The band gap of LiPd2Ge is 0 eV, as it is metallic.

SrIr4In2Ge4 is known to have a band gap of 0.25 eV.

The band gap of SrGeOS2 is 3.9 eV.

The conduction band of Ca6SiGeO2 lies around 0.84 eV above its valence band.

With a band gap of 0.21 eV, GeBi4Te7 is a narrow-gap material.

For Mn3Ge, the band gap is zero.

La5Ge3 has a band gap of 0 eV. It is a metal.

For BaHgGeSe4, the band gap is around 2.49 eV.

SrGeOSe2 possesses a band gap of 3.16 eV.

The conduction band of Si0.046Ge0.945Sn0.009 lies 0.7 eV above its valence band.